Band gap
- LaRu₂As₂: 0 eV
- gold monoselenide: 0.6 eV